The band gap is 1.79 eV for In1.2Ga0.8HgSe4, 2.52 eV for Zn0.25Mn0.75Ga2Se4, 2.14 eV for Ga2Sn2S5 and 1.69 eV for In1.6Ga0.4HgSe4.